MgSn(OH)₆
Energy gap: 4.09 eV

Mg₂SiO₄
Energy gap: 8.7 eV